With a gap of about 0.13 eV, ReSi2 is a narrow-gap material.

The gap of Ce2Re3Si5 is 0 eV, as it is metallic.